With a band gap of 2.58 eV, Tl3NbS4 is a semiconductor.

Niobium stannide has no band gap: it is a metal.

Another example is ScNb(PbO3)2, with a band gap of approximately 3.2 eV.

For niobium germanium carbide, the band gap is zero.